With a band gap of approximately 1.51 eV, CdIn₂Se₄ (α) is a semiconductor.

HgGaInS₄'s band gap is 2.41 eV.

The accepted value for the band gap of Cu0.68Ag0.3InTe2 is about 0.9 eV.

The band gap in Ba₂YInTe₅ amounts to 1.36 eV.

CuInS0.4Se1.6 (E_g = 0.99 eV) is a semiconductor.

The band gap of In0.99Ga0.01As (0.41 eV) is narrower than that of Ga0.6In0.4As (0.9 eV).

Bi₂InTaO₇ is a semiconductor. Its band gap is 2.81 eV.

In₂Au has no band gap: it is a metal.

The accepted value for the band gap of Sr₂InSbO₆ is 4.2 eV.